B4Ru4Y has a band gap of 0 eV. It is a metal.

For Os2Y, the band gap is zero.

The band gap in Y4O4Se2.83 amounts to about 1.28 eV.

Y3Pd is metallic, so its band gap is 0 eV.